Reported measurements

Researchers measured YPt3 (Pm-3m) and found that its unit cell is a = 4.08 Å, 16.9 Å³ per atom.
When Cu3Sb0.85Sn0.15S4 (I-42m, 300 K) is measured, the unit cell is a = 5.38 Å, c = 10.76 Å.